YBi is a metal (Eg = 0 eV). LiMgBi is known to have a band gap of around 0.4 eV. It takes 4.1 eV to lift an electron across the band gap of Bi4Ge3O12. Zr3Bi has no band gap: it is a metal. It takes around 3.22 eV to lift an electron across the band gap of BiOCl. BaBiBS4 is known to have a band gap of around 2.34 eV.